Experiments find that CrNiAs (P-62m, from magnetisation, by Arrott plots, on a polycrystal) has a Curie temperature of 171.9 K.

Experiments find that CrSbSe3 (Pnma, from Arrott plots of the magnetisation, on a single crystal) has a Curie temperature of 71 K.

Experiment gives URhSi (Pnma, from the critical behavior of magnetisation, on a single crystal) a Curie temperature of 10.1 K.

Experiments find that UAlIr (P-62m, by magnetisation measurements, on a single crystal) has a Curie temperature of 62 K.

Experiment gives B6Co12Ho (R-3m, by magnetic measurements) a Curie temperature of 147 K.

Experiments find that TlFe3Te3 (P63/m, by magnetometry and resistivity, on a single crystal) has a Curie temperature of 220 K.

Experiment gives URhGe (Pnma, by magnetisation, on a single crystal) a Curie temperature of 9.5 K.

Experiments find that HoN (Fm-3m, roughly, by neutron diffraction) has a Curie temperature of 18 K.

Experiment gives GdCo3B2 (P6/mmm, of the Gd moments, by ac susceptibility, on a polycrystal, for Gd) a Curie temperature of 56 K.

Experiments find that AlCo2Tb2 (Immm, by magnetisation measurements, on a polycrystal) has a Curie temperature of 98 K.

Experiments find that MnGaGe (P4/nmm, by magnetic measurements) has a Curie temperature of 458 K.

Experiments find that GeNdSc (I4/mmm, by neutron diffraction, susceptibility and magnetometry, on a powder) has a Curie temperature of 194 K.

Experiments find that TbZrSb (I4/mmm, by neutron diffraction) has a Curie temperature of 65 K.

Experiment gives Tb3NiSi2 (Pnma, of the Tb moments, by magnetisation measurements, on a polycrystal, for Tb) a Curie temperature of 135 K.

Experiments find that EuRu4Sb12 (Im-3, of the Eu moments, by magnetisation measurements, on a single crystal, for Eu) has a Curie temperature of 4 K.

Experiments find that MnAs (P63/mmc, on heating through a first-order transition, by magnetometry, on a single crystal) has a Curie temperature of 318.5 K.

Experiment gives Pr3Tl (Pm-3m) a Curie temperature of 11.6 K.

Experiments find that AlGdNi (P-62m, of the Gd moments, on an unmilled sample, for Gd) has a Curie temperature of 57 K.

Experiment gives SmScSi (I4/mmm) a Curie temperature of 270 K.

Experiment gives Cu4Ge4U3 (Immm, by ac magnetic susceptibility, on a single crystal) a Curie temperature of 73 K.

Experiments find that Mn5Ge3 (P63/mcm, roughly, from the magnetisation's steepest fall, on a single crystal) has a Curie temperature of 297 K.

Experiments find that ErRuSi (Pnma, of the Er moments, from the magnetisation, on a polycrystal, for Er) has a Curie temperature of 8 K.

Experiment gives GdCo4B (P6/mmm, from the magnetisation's temperature dependence) a Curie temperature of 517 K.

Experiment gives VBO3 (R-3c, roughly) a Curie temperature of 32 K.